The band gap is 1.22 eV in Pb0.8Sn0.2S, against 0.27 eV in tantalum nickel sulfide. Take the band gap of K2ZnS2 to be approximately 3.9 eV. Cobalt antimony sulfide is a semiconductor. Its band gap is 0.69 eV. It takes about 1.35 eV to lift an electron across the band gap of Hf2Se3S. Eg(Bi2Te2S) = 0.22 eV. Zn3(PS4)2 has a 3.3 eV band gap. P2Pd3S8 (Eg = 2.12 eV) is a semiconductor. Barium monosulfide (BaS) exhibits a band gap of about 3.8 eV. It takes about 2.44 eV to lift an electron across the band gap of Tb4GaSbS9.